Zn is a metal ($E_g$ = 0 eV). With a forbidden gap of 3.5 eV, InGaZnO₄ is a wide-gap material.